| Compound | Band gap (eV) |
|---|---|
| K2SrTa2O7 | 3.8 |
| GeTa3 | 0 |